V2PO5 is a narrow-gap material whose bandgap is 0.48 eV. The conduction band of LaLuO3 lies approximately 5.6 eV above its valence band.